Forbidden gap
- LaCu5: 0 eV
- LaTl3: 0 eV
- LaRu2P2: 0 eV
- LaPd3: 0 eV
- LaRuSi3: 0 eV
- La2O2SO4: 5.3 eV